As measured, HfPd2Al (Fm-3m, polycrystal, McMillan) is found to have an electron–phonon coupling constant of 0.68.
Re0.25Mo0.75 (Im-3m, McMillan) was studied experimentally, and its electron–phonon coupling constant equals 0.69.
As measured, NbAlNi2 (Fm-3m, McMillan) is found to have an electron–phonon coupling constant of 0.514.
As measured, LuOs2 (P63/mmc, hexagonal Laves C14, MgZn2-type, McMillan) is found to have an electron–phonon coupling constant of 0.59.
Zr4Pd2O (Fd-3m, ceramic, cubic eta-carbide type, McMillan) was studied experimentally, and its electron–phonon coupling constant equals 0.6.
La(GaRh)2 (P4/nmm, polycrystal, McMillan) was studied experimentally, and its electron–phonon coupling constant equals 0.641.
HfNbZr (Im-3m, McMillan) was studied experimentally, and its electron–phonon coupling constant equals 0.899.
Sn0.738In0.262Te (Fm-3m, McMillan) was studied experimentally, and its electron–phonon coupling constant equals 0.6782.
As measured, Ti4Ir2O (Fd-3m, ceramic, eta-carbide (filled Ti2Ni type), McMillan) is found to have an electron–phonon coupling constant of 0.66.
As measured, Au0.15Pd0.85Te2 (P-3m1, McMillan) is found to have an electron–phonon coupling constant of 0.53.
As measured, RbBi2 (Fd-3m, McMillan) is found to have an electron–phonon coupling constant of 0.82.
Er2BiO2 (I4/mmm, polycrystal, McMillan) was studied experimentally, and its electron–phonon coupling constant equals 0.53.